Values from experiment

Cu3SbS4 (I-42m, polycrystal): Lattice constant a of Cu3SbS4 after Ge doping on the Sb site: it falls from 0.5386 nm to this value across the series Cu3Sb1-yGeyS4, y from 0 to 0.1 (the constant itself, not the change; the exact y of each end value is not stated) by measurement -> value 0.5378 nm
W2C (P-31m): Measured lattice constant c of the orthorhombic Pbcn (zeta-Fe2N type) form of W2C; it corresponds to a of the P-31m form, given as 0.519 nm in the same table by measurement -> value 0.5193 nm
KCl (Fm-3m, 295 K): Peak wavelength of the higher-energy absorption band that dilute Cu+ adds on the tail of KCl's fundamental absorption (either Cu+ 3d to 4p or an exciton localised next to Cu+, left undecided); room temperature, crystals grown from melts with 0.01-1 mol% CuCl by measurement -> value 186 nm
TiAl2O5 (Cmcm, powder): Wavelength of the lowest spin-allowed d-d absorption band, 3A2(F) to 3T2(F), of octahedral Ni2+ in Al2TiO5 (Al2-2xNixTi1+xO5, x = 0.1 to 0.4; Ni2+ plus Ti4+ replace two Al). It is a transition within the dopant ion, below the host's absorption edge by measurement -> value 1282 nm
W2C (P-31m): Measured lattice constant a of the orthorhombic Pbcn (zeta-Fe2N type) form of W2C; it corresponds to c of the P-31m form, given as 0.472 nm in the same table by measurement -> value 0.4728 nm
TiAl (P4/mmm, polycrystal, 295 K): Lattice parameter a of the four-atom face-centred L10 cell (√2 times the primitive a) of γ-TiAl holding 1.4 at% W and 52.4 at% Al; an absolute value, not a change by measurement -> value 0.3998 nm
SnO2 (Pa-3, powder): Lattice constant b of the orthorhombic alpha-PbO2-type (Pbcn) polymorph of SnO2 at ambient pressure. Absolute value, not a change from Pa-3 by measurement -> value 0.5727 nm
Al2SiO5 (Pnma): Approximate wavelength of the higher-energy visible absorption band that dilute Cr3+ (no more than 0.3 wt% Cr2O3) adds to natural sillimanite. It is a transition within the Cr3+ ion, not a band edge, and resembles that of six-coordinated Cr3+, so it points to Cr on the octahedral Al site rather than on the Si site by measurement -> value 423 nm
NbRu (P4/mmm, 873 K): Shortest lattice parameter (a) of the low-temperature beta'' phase of NbRu at 600 °C, indexed as orthorhombic and reduced to a CsCl-like cell of one formula unit by measurement -> value 0.3014 nm
Be (P63/mmc, 1543 K): Cubic lattice constant of bcc (beta) beryllium at 1543 K, just after it transforms from hcp at ambient pressure by measurement -> value 0.25515 nm
TiO2 (P42/mnm, powder): Wavelength of the stronger sub-gap absorption band that dilute Rh doping (above 0.005 mol%) adds to rutile, assigned to an electron transition from the Rh3+ level to the conduction band by measurement -> value 445 nm
WS2 (P63/mmc, nanostructure): Interlayer (002) spacing, i.e. c/2, of hexagonal WS2 with P on about 3% of the S sites (S:P = 1:0.03 by EDX). This is the spacing itself, not a shift; it is reported equal to that of undoped WS2, so no change along c is resolved at the two-digit precision of HRTEM by measurement -> value 0.62 nm
BaTiO3 (R3m, 74 K): Centre wavelength of the broad sub-gap band that excites the near-infrared Cr3+ luminescence in dilutely Cr-doped BaTiO3 (Cr on the Ti site), at 74 K (rhombohedral phase); a dopant band, not the host's band edge by measurement -> value 630 nm
LiNbO3 (R3c): Wavelength of the UV absorption edge (where absorption reaches 20 cm-1) of near-stoichiometric LiNb0.55Ta0.45O3 (45% of Nb replaced by Ta) by measurement -> value 300 nm
LiNbO3 (R3c): Wavelength at the maximum of the sub-gap absorption band that Cu+ adds to LiNbO3, assigned to charge transfer from Cu+ to Nb5+, with up to about 5e18 Cu+ per cm3; an optical transition, not the band gap by measurement -> value 400 nm
CaF2 (Fm-3m): Peak wavelength of the A absorption band (6s2 to 6s6p, 1S0 to 3P1) of dilute Pb2+ replacing Ca in CaF2, an impurity transition inside the host's band gap: the longer-wavelength component of a doublet whose other peak is at 201.1 nm (Pb amount not stated) by measurement -> value 204.8 nm
NiO (R-3m, film): Lattice parameter of the cubic rock-salt cell (not hexagonal axes) of NiO with nominally 0.5 at.% Al on Ni sites, against 0.417 nm for the undoped film by measurement -> value 0.416 nm
AlN (P63mc, powder): Peak wavelength of the red emission that Mn doping (about 1%) introduces in AlN, assigned to the internal 4T1 to 6A1 d-d transition of Mn2+ (not a band-edge transition) by measurement -> value 600 nm
CeRhIn5 (P4/mmm, film, 120 nm): Out-of-plane lattice constant c of a 120 nm (001) CeRhIn5 film on MgF2(001), essentially unchanged from 0.7542 nm in single crystals. The substrate is nominally compressive in the plane (a = 0.4625 nm against 0.4656 nm for bulk CeRhIn5); how much of that misfit the film retains is not stated by measurement -> value 0.7541 nm
SrHfO3 (Pnma, powder, 77 K): Peak wavelength of the broad photoluminescence band ascribed to the F+ centre (oxygen vacancy holding one electron) in Ce-doped SrHfO3 at 77 K; an optical emission within the gap, assigned from its small Stokes shift and nanosecond decay by measurement -> value 450 nm
TiAl (P4/mmm): Basal edge a of the four-atom face-centred L1_0 cell (sqrt(2) times the primitive a) of TiAl with 10.4 at.% Zr and 48.4 at.% Al; Zr-free TiAl has 0.4000 nm by measurement -> value 0.40689 nm
FeRh (Pm-3m, film, (001) face): Thickness that adds no magnetic signal in the high-temperature ferromagnetic phase of uncapped (001) FeRh films on MgO, from extrapolating the peak magnetisation of 2.5 to 10 nm films to zero (uncertainty 0.15 nm) by measurement -> value 1.76 nm